Experimental results

When Li2O2 (P63/mmc, 298 K) is measured, the formation enthalpy is -634.1 kJ/mol.
When LiTaO3 (R3c, powder, rhombohedral, 298 K) is measured, the formation enthalpy is -1416 kJ/mol.
Researchers measured C10H8 (P21/c, 298.15 K) and found that its formation enthalpy is 78.53 kJ/mol.
When CoZr (Pm-3m, 298 K) is measured, the formation enthalpy is -71.6 kJ/mol.
Researchers measured PrCd2 (P6/mmm, powder, 298 K) and found that its formation enthalpy is -138 kJ/mol.
When LiBr (Fm-3m, 298 K) is measured, the formation enthalpy is -351 kJ/mol.
When K2Se (Fm-3m, 298 K) is measured, the formation enthalpy is -394 kJ/mol.
When SnSb4Te7 (P-3m1, powder, 298 K) is measured, the formation enthalpy is -202.4 kJ/mol.
Researchers measured Cd3As2 (I41/acd) and found that its formation enthalpy is -56.01 kJ/mol.
When Mg2TiO4 (Fd-3m, 298 K) is measured, the formation enthalpy is -2163 kJ/mol.
Researchers measured NiS2 (Pa-3) and found that its formation enthalpy is -125 kJ/mol.
Researchers measured TaC (Fm-3m) and found that its formation enthalpy is -144.1 kJ/mol.
When GdPb3 (Pm-3m, powder) is measured, the formation enthalpy is -180 kJ/mol.
When Na2CrO4 (Cmcm, 298.15 K) is measured, the formation enthalpy is -1341 kJ/mol.
Researchers measured BiTeI (P3m1, 298 K) and found that its formation enthalpy is -82.58 kJ/mol.
When Fe2O3 (Fd-3m, powder, 298.15 K) is measured, the formation enthalpy is -808.1 kJ/mol.
Researchers measured Tl2O (R-3m) and found that its formation enthalpy is -179 kJ/mol.
When TiAl (P4/mmm) is measured, the formation enthalpy is -73 kJ/mol.
When PtAs2 (Pa-3, give or take 0.051, at 298 K, from decomposition pressures by torsion effusion) is measured, the formation enthalpy is -176 kJ/mol.
Researchers measured LaCoO2.992 (R-3c, 298 K) and found that its formation enthalpy is -1250 kJ/mol.
Researchers measured CoTi (Pm-3m, 298 K) and found that its formation enthalpy is -82.6 kJ/mol.
When ZrB2 (P6/mmm, 298 K) is measured, the formation enthalpy is -326.8 kJ/mol.
Researchers measured CdTe (F-43m, 298 K) and found that its formation enthalpy is -93 kJ/mol.
When BiSeI (Pnma, powder, 298 K) is measured, the formation enthalpy is -102.4 kJ/mol.
Researchers measured BiTeCl (P63mc, give or take 0.023, at 298 K, from vapour pressures) and found that its formation enthalpy is -165 kJ/mol.
Researchers measured NaHg2 (P6/mmm, powder) and found that its formation enthalpy is -75.32 kJ/mol.
When CrP (Pnma, give or take 0.044, at 298 K, by chemical transport) is measured, the formation enthalpy is -124 kJ/mol.
When HfPd3 (P63/mmc, powder) is measured, the formation enthalpy is -354 kJ/mol.
Researchers measured GdNi (Cmcm, powder) and found that its formation enthalpy is -60.6 kJ/mol.
Researchers measured Ir4(CO)12 (P31, 298 K) and found that its formation enthalpy is -1820 kJ/mol.
Researchers measured Cu3Pt (Pm-3m, powder) and found that its formation enthalpy is -43.19 kJ/mol.
When Mo5Si3 (I4/mcm, 298 K) is measured, the formation enthalpy is -305.6 kJ/mol.